Reported measurements

composition, source, band gap [eV]
"Al0.48In0.52As (F-43m, photoluminescence)", experimental, 1.4
"Al0.342Ga0.658As (F-43m, zinc blende, photoluminescence, 293 K)", experimental, 1.9